Laboratory data

Task: give the experimental result for Pr2Fe2S2O3 (I4/mmm, powder).
Answer: unit cell c = 17.664 Å

Task: give the experimental result for CoFe1.5Cr0.5O4 (Fd-3m).
Answer: unit cell a = 8.371 Å

Task: give the experimental result for Nd2SbO2 (I4/mmm, 293 K).
Answer: unit cell c = 13.555 Å

Task: give the experimental result for TbCdF6 (P42/m, 293 K).
Answer: unit cell a = 5.188 Å, c = 7.694 Å, 12.94 Å³ per atom

Task: give the experimental result for Ba4Ti2PtO10 (Cmce).
Answer: unit cell a = 5.77 Å, b = 13.33 Å, c = 13.09 Å

Q: What unit cell has been measured for Cu4NiSi2S7 (C2)?
A: a = 11.551 Å.

Q: What unit cell has been measured for YSb2O4Cl (P4212)?
A: a = 7.736 Å, c = 8.789 Å.

Q: What unit cell has been measured for Na3LiMo2H12O14 (R3c)?
A: a = 8.733 Å, c = 31.17 Å, 10.72 Å³ per atom.

Q: What unit cell has been measured for Cr2(CN2)3 (R-3c, powder, 220 K)?
A: a = 5.478 Å, c = 28.007 Å.

Task: give the experimental result for CeCoSiH (P4/nmm).
Answer: unit cell a = 3.955 Å, c = 7.861 Å

Q: What unit cell has been measured for MgZrN2 (Fm-3m)?
A: a = 4.541 Å.

Q: What unit cell has been measured for Ti (P63/mmc, polycrystal, 300 K)?
A: a = 2.952 Å, c = 4.685 Å.

Task: give the experimental result for Co2Fe0.7Cr0.3Si (Fm-3m, cubic L2_1 Heusler, 300 K).
Answer: unit cell a = 5.64 Å

Q: What unit cell has been measured for Tb2TeO2 (I4/mmm, powder)?
A: a = 3.937 Å, c = 12.451 Å.

Task: give the experimental result for LuAuSi (P-6m2).
Answer: unit cell c = 7.151 Å

Q: What unit cell has been measured for MnCo1.56Ge0.44 (P63/mmc, powder, hexagonal Laves, 2x2x1 superstructure of MgZn2 type)?
A: a = 9.556 Å.

Q: What unit cell has been measured for Co3B7BrO13 (Pca21)?
A: a = 8.561 Å, b = 8.566 Å, c = 12.12 Å, 9.26 Å³ per atom.

Q: What unit cell has been measured for YbPd (Pm-3m, polycrystal, 295 K)?
A: a = 3.446 Å.

Q: What unit cell has been measured for RbB3H12N2 (P21/c, 298 K)?
A: 9.68 Å³ per atom.

Q: What unit cell has been measured for Mo4.92Fe0.08Si3 (I4/mcm)?
A: a = 9.645 Å, c = 4.905 Å.

Task: give the experimental result for SbO2 (Pna21).
Answer: unit cell a = 5.434 Å, b = 4.809 Å, c = 11.779 Å

Task: give the experimental result for K2SnCl6 (Fm-3m).
Answer: unit cell a = 9.983 Å, 27.64 Å³ per atom

Task: give the experimental result for KCN (Pmmn, powder, 45 K).
Answer: unit cell b = 6.074 Å

Task: give the experimental result for CuPt (Fm-3m, 295 K).
Answer: unit cell a = 3.795 Å

Q: What unit cell has been measured for NaGeAu (Imm2)?
A: a = 4.422 Å, b = 7.238 Å, c = 7.531 Å, 20.09 Å³ per atom.

Q: What unit cell has been measured for C18H16N4O2 (P-1, 293 K)?
A: a = 5.416 Å, b = 7.29 Å, c = 10.426 Å.

Q: What unit cell has been measured for Cd(BH4)2 (P42nm, powder)?
A: a = 5.64 Å, c = 6.33 Å.

Q: What unit cell has been measured for H5C6SeBr3 (C2/c, 203 K)?
A: 15.66 Å³ per atom.

Q: What unit cell has been measured for Zr0.97Se2 (P-3m1)?
A: a = 3.772 Å, c = 6.13 Å.

Q: What unit cell has been measured for MnCuSb (F-43m, powder)?
A: a = 6.095 Å.

Task: give the experimental result for H5C4N3 (P21).
Answer: unit cell 10.31 Å³ per atom

Task: give the experimental result for Na3NiPCO7 (P21/m, 300 K).
Answer: unit cell 11.46 Å³ per atom